Table 7. Band gap of some solids
Material	Eg (eV)
YMo6Se8	0
NaInS0.5Se1.5	2.48
Ga2Se0.3Te2.7	1.15
EuCu2SnSe4	1.55
Na2In2GeSe6	2.47
Sn4Se3S	0.94
SnS0.4Se1.6	1.41
K2EuGeSe5	1.84
BaIn2Se4	2.62
GaV4Se8	0.17